Table 2. Bandgap of some solids
Material	$E_g$ (eV)
Cs4PbBr6	3.9
CsZn0.25W1.75O6	3.5
C4H19Cs19Hg7N4Se19	2.1
Cs4Cd(BiCl6)2	3.2